Gd2Be2GeO7 (P-421m, powder, 295 K) by measurement -> unit cell c = 4.842 Å
Ti3AlC2 (P63/mmc, powder, MAX phase (312)) by measurement -> unit cell c = 18.56 Å
BaGd2PtO5 (P4/mbm) by measurement -> unit cell a = 6.633 Å, c = 5.89 Å, 14.40 Å³ per atom
CuSb2S3AlCl4 (Pnma, orthorhombic layered, Pnma setting) by measurement -> unit cell a = 18.341 Å, b = 10.81 Å, c = 5.799 Å
MgCO3 (R-3c, 297 K) by measurement -> unit cell a = 4.635 Å, c = 15.019 Å, 9.31 Å³ per atom
Fe2O3 (Pna21, powder, epsilon, orthorhombic, Pna2_1 setting) by measurement -> unit cell a = 5.089 Å, b = 8.786 Å, c = 9.477 Å
Rb2TaCl6 (Fm-3m, 296 K) by measurement -> unit cell a = 10.08 Å
Hf3N4 (I-43d) by measurement -> unit cell a = 6.701 Å, 10.75 Å³ per atom
Sb2MoS (C2/m) by measurement -> unit cell 23.48 Å³ per atom
PrIn2Pd (I4mm) by measurement -> unit cell a = 13.977 Å, c = 9.255 Å, 22.60 Å³ per atom
BaSF (C2/m, 293 K) by measurement -> unit cell a = 6.101 Å
RbSmS2 (R-3m, 293 K) by measurement -> unit cell a = 4.143 Å, c = 22.88 Å, 28.34 Å³ per atom